Take the band gap of Li₂In₂GeS₆ to be 3.45 eV. The accepted value for the band gap of Cu0.665Ga0.635Ge0.36S2 is 2.28 eV. Co₂Ge is a metal, with no band gap. CsBa₂GeS₄Cl is a wide-gap material. Its band gap is 3.33 eV. HfGe is a metal (Eg = 0 eV). For LuGe₂, the band gap is zero.